Pb0.4Ca0.3Sr0.3MoO4 has a wider bandgap (3.4 eV) than SrMnGe2O6 (3.39 eV).

The bandgap of SFMO (Sr2FeMoO6) is 0 eV, as it is metallic.

Another example is Sr3Ge2O4Se3, with a bandgap of approximately 2.96 eV.